The gap of trirubidium antimonide is about 1.0 eV.

Another example is Rb4GeP4S12, with a gap of 3.0 eV.

Sr0.5Rb0.5BiO3 is a metal, with no gap.

Rb2ZrCl4Br2's gap is about 3.78 eV.

The gap is 3.8 eV in RbWTaO6, against 2.42 eV in RbEr2AsS7.